What is the forbidden gap of Cs₃Sb₂I₉? It is about 2.04 eV. Rb₇Sb₃Cl₁₆ is characterized by a forbidden gap of about 3.27 eV. SiSbTe₃ exhibits a forbidden gap of 0.6 eV. How wide is the forbidden gap in Mg3Sb1.4Bi0.6? It's approximately 0.27 eV.